## MnS2 (Pa-3): Antiferromagnetic Néel temperature of unstrained MnS2 at atmospheric pressure, the starting point of a pressure series reaching 5.3 GPa
Measured results
value: 48.2 K

## MnCoGe (P63/mmc, polycrystal): Ferromagnetic Curie temperature of mainly hexagonal MnCoGe with 5% of the Mn (not Ge) replaced by W, Mn0.95W0.05CoGe; down from 284 K at 3% W
Measured results
value: 276 K

## CuGeO3 (Pmma): Néel temperature of the antiferromagnetic order induced by replacing 4% of the Cu with Ni, where no spin-Peierls transition is seen (undoped CuGeO3 has no Néel order)
Measured results
value: 3.8 K

## In (I4/mmm, polycrystal): superconducting transition temperature of In with 6.000 at.% Sn (pure In: 3.40 K)
Measured results
value: 3.955 K

## Fe5SiB2 (I4/mcm): Spin-reorientation temperature of the ferromagnet with 15% of the Si replaced by Ge (Fe5Si0.85Ge0.15B2), down from 172 K in undoped Fe5SiB2
Measured results
value: 101 K

## V2O3 (R-3c, film, 70 nm, (012) face): Approximate onset temperature of antiferromagnetic order (first-order transition from the paramagnetic corundum phase to the monoclinic phase) in a 70 nm (012) V2O3 film on sapphire; about the same as in a 300 nm film
Measured results
value: 175 K

## BaTiO3 (P4mm): Ferroelectric Curie temperature of Pb-free BaTiO3, the x = 0 end of Ba1-xPbxTiO3
Measured results
value: 393 K

## SnSe (Cmcm): Temperature of the second-order displacive transition of SnSe from Pnma (stable below) to Cmcm (stable above), from the lambda-shaped heat-capacity peak (approximate)
Measured results
value: 800 K

## LiNbO3 (R-3): Ferroelectric Curie temperature of LiNbO3, at which the polar R3c structure turns into the paraelectric R-3c structure on heating (the R-3 ilmenite form is not involved)
Measured results
value: 1415 K

## NaFeAs (P4/nmm): Antiferromagnetic ordering (Neel) temperature with 1% of the Fe in NaFeAs replaced by Co (down from the 41 K quoted for undoped NaFeAs)
Measured results
value: 33 K

## LaCoO3 (C2/c): Approximate energy (E/kB) per Co of the thermally excited magnetic state, fitted as S = 1, above the non-magnetic low-spin ground state (positive = non-magnetic is lower); the crystal has no long-range magnetic order at any temperature
Measured results
value: 180 K

## Sr(FeAs)2 (I4/mmm): Temperature at which antiferromagnetic (spin-density-wave) order appears on cooling SrFe2As2 at 2.5 GPa, lowered from 205 K at ambient pressure
Measured results
value: 160 K

## Zr2Ni (I4/mcm, polycrystal): Superconducting transition temperature from magnetic susceptibility with Fe on 40% of the Ni sites of Zr2Ni, the top of the dome in Zr2(Ni,Fe)
Measured results
value: 2.8 K

## Cr2CoO4 (Fd-3m, film, 40 nm): Ferrimagnetic ordering temperature of a CoCr2O4 (001) film on MgO whose tensile strain has relaxed (in-plane a = 8.315 A against 8.333 A in bulk, about -0.2%); close to bulk, and above the roughly 80 K onset in films at +1.1% tensile biaxial strain
Measured results
value: 93 K

## CoSO4 (Cmcm): Néel temperature of α-CoSO4 (Cmcm), paramagnetic to antiferromagnetic on cooling, from magnetic measurements; reported as lying between 11 and 12 K, and the value is the lower end of that range
Measured results
value: 11 K

## NiPt (P4/mmm): Lowest measured temperature at which chemically ordered (L10) NiPt is still paramagnetic, with no spontaneous moment. This is an upper bound on any Curie temperature, not a transition; the same alloy is ferromagnetic when chemically disordered
Measured results
value: 1.5 K

## Cr2CoO4 (Fd-3m, nanostructure): Ferrimagnetic Curie temperature of cubic CoCr2O4 nanoparticles with 50% of the Co replaced by Cu, up from 99 K with 25% replaced
Measured results
value: 103 K

## RbCdF3 (Pm-3m): Structural transition temperature of RbCdF3 with 50% of the Rb replaced by K: the third highest of five successive transitions
Measured results
value: 250 K

## NaFeAs (P4/nmm): Cluster spin-glass freezing temperature (approximate) of NaFe1-xCuxAs with 39% of the Fe replaced by Cu (x = 0.39), which has no long-range antiferromagnetic order
Measured results
value: 80 K

## Mn2As2O7 (C2/m, powder): Néel temperature of Mn2As2O7, below which the Mn spins order as a three-dimensional antiferromagnet (from the maximum in dχ/dT)
Measured results
value: 8.5 K

## La2CoMnO6 (P21/c, film, 4 nm): Ferromagnetic Curie temperature of a 4 nm thick Co-deficient (La2Co0.8Mn1.2O6) film on LSAT(001), lower than the 230 K of a 15 nm film on that substrate
Measured results
value: 207 K

## Ga2FeS4 (P-3m1, powder): Spin-glass-like freezing temperature of the Fe spins in the triangular antiferromagnet FeGa2S4, below which field-cooled and zero-field-cooled susceptibilities at 0.1 T split
Measured results
value: 16 K

## ZnCo3N (Pm-3m, film): Curie-Weiss temperature of paramagnetic Co3ZnN, fitted from 100 to 300 K; the negative sign means that the dominant exchange between Co spins is antiferromagnetic
Measured results
value: -80.13 K

## NiPS3 (C2/m, nanostructure, 1 layer): Lower magnetic transition temperature of monolayer NiPS3, below which long-range antiferromagnetic order with hexagonal in-plane anisotropy sets in; far below the bulk Néel temperature of about 155 K
Measured results
value: 60 K